Al₂CdSe₄ has a band gap of about 2.95 eV. Al₂Sc has a band gap of 0 eV. It is a metal. What is the band gap of Al₂La? It has none, as it is a metal. How wide is the band gap in aluminum fluoride (AlF₃)? It's about 11.0 eV. LaAl₃Pd₂ is a metal (E_g = 0 eV). For aluminium telluride (Al₂Te₃), the band gap is 2.5 eV.